Laboratory data

## GaCuS2 (I-42d): Fe content at which the lattice constant c peaks when Fe replaces Ga in CuGaS2: c first rises, reaches a maximum at x = 0.1-0.15 in Cu0.5Ga0.5-xFexS (20-30% of the Ga replaced) and then falls, while a follows Vegard's law. The value is the lower end of that range
Experimental results
value: 0.1 x in Cu0.5Ga0.5-xFexS (lower end of the range 0.1-0.15)